By experiment, one obtains for RbCaZrF7 (Cmcm, powder) a unit cell of b = 11.13 Å. By experiment, one obtains for BaB2O4 (R3c, 223 K) a unit cell of a = 12.58 Å, c = 12.75 Å, 13.9 Å³ per atom. By experiment, one obtains for NaI (Fm-3m) a unit cell of a = 6.47 Å, 33.9 Å³ per atom. By experiment, one obtains for Tm8CoIn3 (P63mc, powder) a unit cell of a = 10.19 Å, c = 6.85 Å. By experiment, one obtains for Rb2HfF6 (P-3m1) a unit cell of a = 6.13 Å, c = 4.82 Å, 17.4 Å³ per atom. By experiment, one obtains for C5H3ClNO2 (P-1, 230 K) a unit cell of 12.2 Å³ per atom. Measurements on C3H5O4N9 (P21/m, 296 K) yield a unit cell of 9.8 Å³ per atom. Measurements on KHgSb (P63/mmc, powder) yield a unit cell of a = 4.78 Å, c = 10.22 Å. Measurements on BaY2Si3O10 (P21/m, 293 K) yield a unit cell of 13.5 Å³ per atom. By experiment, one obtains for K4Ti2H2O5F8 (C2/c) a unit cell of 14.4 Å³ per atom. Measurements on LaZnAsO (P4/nmm) yield a unit cell of a = 4.1 Å, c = 9.07 Å. By experiment, one obtains for NdOs4As12 (Im-3) a unit cell of a = 8.53 Å. By experiment, one obtains for V3Pb5ClO12 (P63/m) a unit cell of a = 10.3 Å, c = 7.31 Å, 16.0 Å³ per atom. By experiment, one obtains for Ca4Bi6O13 (Amm2) a unit cell of b = 17.36 Å. Measurements on Co2B2O5 (P-1) yield a unit cell of 9.1 Å³ per atom. By experiment, one obtains for Zn0.9842Cd0.0158S (F-43m, 298 K) a unit cell of a = 5.42 Å. By experiment, one obtains for Co2SiO4 (Pnma) a unit cell of c = 4.78 Å. By experiment, one obtains for Li5ReO6 (C2/m, powder, 298 K) a unit cell of a = 5.06 Å, b = 8.73 Å, c = 5.03 Å. By experiment, one obtains for MgH2Cl2O (Pnma, powder) a unit cell of a = 8.9 Å, b = 3.63 Å, c = 11.4 Å. Measurements on SrCO3 (Pnma, powder) yield a unit cell of b = 5.1 Å. By experiment, one obtains for LaBaNiO4 (I4/mmm, powder, tetragonal K2NiF4 type, 1.5 K) a unit cell of a = 3.85 Å, c = 12.74 Å. By experiment, one obtains for MgB9N (R-3m, 293 K) a unit cell of a = 5.5 Å, c = 20.09 Å, 8.0 Å³ per atom. By experiment, one obtains for ZnH8S2N2O8 (P212121, 293 K) a unit cell of a = 6.86 Å, b = 8.97 Å, c = 13.72 Å, 10.1 Å³ per atom. By experiment, one obtains for K2AgSb (C2221) a unit cell of b = 8.29 Å.